| Material | Bandgap (eV) |
|---|---|
| SnI2(O3F)2 | 4.08 |
| BiOBr0.125I0.875 | 1.75 |